For sodium β-alumina (NaAl₁₁O₁₇), the band gap is 6.0 eV. What is the band gap of FeC₂(SN)₂? It is approximately 3.2 eV.